Experimental results

formula & method & pressure slope of the gap [meV/GPa] \\
\hline
LuVO4 (I41/amd, by optical absorption, on a single crystal) & experiment & 18.9 \\